E_g(Rb2SnBr3Cl3) = 3.14 eV. What is the band gap of magnesium tin nitride? It is 2.3 eV. What is the band gap of iron monostannide (FeSn)? It has none, as it is a metal. Sr2SnS3F2 has a band gap of 3.06 eV.